CrSiTe3 (R-3, nanostructure, 3 layers, 10 K): Cr spin moment of a three-layer CrSiTe3 flake at 10 K in a 3 T out-of-plane field, down from 2.86 muB in the bulk; the drop is attributed to a lower Curie temperature, so this is not a ground-state moment by measurement -> value 1.89 muB/Cr